Band gap
- CoC2(SN)2: 3.2 eV
- Pd0.5Co0.5: 0 eV
- YGa5Co: 0 eV
- CoGa2O4: 3.55 eV
- Co4La3Sn13: 0 eV
- Zr2Co: 0 eV
- LuGa5Co: 0 eV
- CoTa2O6: 3.22 eV
- Co2Ge3Te3: 0.77 eV
- Co2MnSi: 0 eV